Reported measurements

composition, source, positron lifetime [ps]
"InN (P63mc, roughly)", experimental, 180
ZnSe (F-43m), experimental, 240